| Crystal | Eg (eV) |
|---|---|
| Zr4Pd2O | 0 |
| ZrIrSb | 1.9 |
| Zr3Ir | 0 |
| zirconium monosulfide | 0 |
| zirconium monogermanide (ZrGe) | 0 |
| ZrBe13 | 0 |